Gap
- Bi2Zr2O7: 2.27 eV
- Lu0.5Nd0.5VO4: 3.65 eV